Consider Cu3PS3Se, which has a gap of 2.06 eV.

Ni3(PO4)2 possesses a gap of approximately 4.74 eV.

The conduction band of As0.7P0.3 lies around 0.28 eV above its valence band.

V2PO5 is characterized by a gap of 0.48 eV.